Values from experiment

- Ga2O3 (C2/m, film, (-311) face): nanoindentation hardness (lab-measured) 17 GPa
- Ti2AlN (P63/mmc, film): nanoindentation hardness (lab-measured) 16 GPa